W2C
Energy gap: 0 eV

Pb2WO5 (C2/m)
Energy gap: 3.9 eV

Bi4MoWO12
Energy gap: 2.59 eV

CsIn0.33W1.67O6
Energy gap: 3.5 eV

Li2Co(WO4)2
Energy gap: 2.96 eV

AgIn(WO4)2
Energy gap: 3.12 eV